Reported measurements

[lab-measured] GdSeF (P4/nmm, powder): unit cell = a = 3.93 Å
[lab-measured] Mn0.4Co0.6NiGe (P63/mmc): unit cell = a = 4.03 Å, c = 5.15 Å
[lab-measured] ZrP2H6O10 (P21): unit cell = 11.5 Å³ per atom
[lab-measured] CrHO2 (Pnma, powder): unit cell = b = 2.97 Å
[lab-measured] Ba3CaSb2O9 (C2/c, 298 K): unit cell = 15.4 Å³ per atom
[lab-measured] Sr2MnO3F (I4/mmm, 295 K): unit cell = a = 3.79 Å, c = 13.29 Å
[lab-measured] Si2H2O3 (R-3, 100 K): unit cell = a = 9.05 Å, c = 15.16 Å, 12.8 Å³ per atom
[lab-measured] VAgO3 (Cm, powder): unit cell = b = 3.58 Å, c = 8.04 Å
[lab-measured] EuSe (Fm-3m): unit cell = a = 6.19 Å, 29.7 Å³ per atom
[lab-measured] Fe2.5Mn0.5Sn0.95Sb0.05 (P63/mmc): unit cell = a = 5.48 Å, c = 4.37 Å
[lab-measured] LiDyS2 (R-3m): unit cell = a = 3.9 Å, c = 18.47 Å
[lab-measured] Zn7H10C2O16 (C2/c): unit cell = 9.4 Å³ per atom
[lab-measured] In0.96998Sn0.03002 (I4/mmm, 78 K): unit cell = c = 4.97 Å
[lab-measured] Ba2CoMoO6 (Fm-3m): unit cell = a = 8.09 Å, 13.2 Å³ per atom
[lab-measured] Lu2CrFeO6 (Pnma, 300 K): unit cell = a = 5.53 Å, b = 7.52 Å, c = 5.2 Å
[lab-measured] SrCO3 (Pnma): unit cell = a = 6.03 Å, b = 5.11 Å, c = 8.41 Å, 12.9 Å³ per atom
[lab-measured] H2C3Br (P212121, 295 K): unit cell = a = 4.11 Å, b = 12.9 Å, c = 26 Å, 14.3 Å³ per atom
[lab-measured] Pt0.966Mg0.034 (Fm-3m): unit cell = a = 3.92 Å
[lab-measured] ZnP2H12C6O14 (P-1): unit cell = 9.5 Å³ per atom
[lab-measured] RbCaF3 (Pm-3m): unit cell = a = 4.45 Å
[lab-measured] C18H16BrS8 (P-1, 293 K): unit cell = 12.3 Å³ per atom
[lab-measured] C5H5N3Cl2 (Iba2, 103 K): unit cell = a = 11.55 Å, b = 23.16 Å, c = 4.97 Å, 11.1 Å³ per atom
[lab-measured] Fe3C (Pnma, 180 K): unit cell = a = 5.08 Å, b = 6.75 Å, c = 4.51 Å, 9.7 Å³ per atom
[lab-measured] BaVS3 (P63/mmc): unit cell = a = 6.72 Å, c = 5.62 Å, 22.0 Å³ per atom